Laboratory data

- LaNiO3 (R-3c, powder): Temperature-independent (Pauli-like) paramagnetic susceptibility of the Ni sublattice in metallic La0.8Eu0.2NiO3, with 20% of La replaced by Eu, fitted over 80-600 K after subtracting the Eu3+ Van Vleck term; it is up from 5.6e-4 emu/(mol Oe) in undoped LaNiO3: value (lab-measured) 10.9 1e-4 emu/(mol Oe)